The conduction band of NdSF lies around 2.6 eV above its valence band.

The accepted value for the band gap of PrSF is around 2.6 eV.

Zn4In2S7 has a wider band gap (2.79 eV) than Pb0.8Sn0.2S (1.22 eV).

How wide is the band gap in Sr18Ge9O5S31? It's 3.61 eV.

The band gap of SnIn4S8 is approximately 2.0 eV.